Magnesium selenide is known to have a band gap of 4.05 eV. For chromium antimony triselenide, the band gap is about 0.7 eV.